Table 2. Gap of some solids
Material	$E_g$ (eV)
CuHgSCl	1.52
CuCo2O4	1.38
Cu0.68Ag0.3InTe2	0.9
C16H24Cl4CuN2	2.53
CuNb2O6	1.9
CuAl0.5Ga0.5O2	2.84